| Material | E_g (eV) |
|---|---|
| Ca2.5Sr0.5Ti2O7 | 3.9 |
| TiOF2 | 2.97 |
| BaLa4Ti4O15 | 3.85 |
| TiGe2 | 0 |